How wide is the forbidden gap in LaTa3O9? It's 3.87 eV. Trinickel tellurate has a forbidden gap of 2.6 eV. What is the forbidden gap of Sr(SbO3)2? It is approximately 5.0 eV. The forbidden gap of Ba2TbBiO6 is approximately 0.92 eV.